{"formula": "SrWO4 (I41/a, powder)", "source": "experimental", "unit cell": "a = 5.408 Å"}
{"formula": "VTe (P63/mmc)", "source": "experimental", "unit cell": "a = 3.942 Å, c = 6.126 Å, 20.61 Å³ per atom"}
{"formula": "RbB5H5 (P21/c)", "source": "experimental", "unit cell": "11.98 Å³ per atom"}
{"formula": "CsCl (Fm-3m)", "source": "experimental", "unit cell": "a = 7.02 Å, 43.24 Å³ per atom"}
{"formula": "ScNiB4 (Pbam)", "source": "experimental", "unit cell": "a = 5.785 Å, b = 11.208 Å, c = 3.274 Å, 8.84 Å³ per atom"}
{"formula": "K2PtC2 (P-3m1, powder, 298 K)", "source": "experimental", "unit cell": "c = 5.218 Å"}
{"formula": "NaGa4 (I4/mmm)", "source": "experimental", "unit cell": "a = 4.226 Å, c = 11.263 Å"}
{"formula": "CeAl3Au (I4mm, 295 K)", "source": "experimental", "unit cell": "a = 4.332 Å"}
{"formula": "ErTiGe (P4/nmm)", "source": "experimental", "unit cell": "a = 4.001 Å, c = 7.522 Å, 20.07 Å³ per atom"}
{"formula": "C3H8O4N3 (P21, 293 K)", "source": "experimental", "unit cell": "9.12 Å³ per atom"}
{"formula": "NbS2 (P63/mmc, 2H)", "source": "experimental", "unit cell": "a = 3.31 Å, c = 11.89 Å"}
{"formula": "LiMnTiO4 (Fd-3m, 293 K)", "source": "experimental", "unit cell": "a = 8.381 Å"}
{"formula": "Pu3Ga (Pm-3m)", "source": "experimental", "unit cell": "a = 4.514 Å"}
{"formula": "NdLiGe2 (Pnma, 200 K)", "source": "experimental", "unit cell": "c = 10.644 Å"}
{"formula": "CHNS (P-1, 173 K)", "source": "experimental", "unit cell": "13.54 Å³ per atom"}
{"formula": "Dy3Te2Li3O12 (Ia-3d, powder, 295 K)", "source": "experimental", "unit cell": "a = 12.31 Å"}
{"formula": "DyInPt (P-62m)", "source": "experimental", "unit cell": "a = 7.58 Å, c = 3.85 Å, 21.29 Å³ per atom"}
{"formula": "CuH4C5SN3 (P21, 293 K)", "source": "experimental", "unit cell": "12.08 Å³ per atom"}
{"formula": "Sr4FeMoO8 (I4/mmm)", "source": "experimental", "unit cell": "a = 3.93 Å, c = 12.671 Å"}
{"formula": "LaPt2 (Fd-3m)", "source": "experimental", "unit cell": "a = 7.774 Å, 19.58 Å³ per atom"}
{"formula": "Ce2Si7 (Cmmm)", "source": "experimental", "unit cell": "a = 7.089 Å, b = 9.964 Å, c = 4.487 Å"}
{"formula": "KAuF6 (R-3m)", "source": "experimental", "unit cell": "a = 7.496 Å, c = 7.315 Å, 14.83 Å³ per atom"}
{"formula": "NiH4C6Br2N2 (Pmc21, 298 K)", "source": "experimental", "unit cell": "a = 3.701 Å, b = 7.205 Å, c = 16 Å, 14.22 Å³ per atom"}
{"formula": "YCo2 (Fd-3m, powder)", "source": "experimental", "unit cell": "a = 7.197 Å"}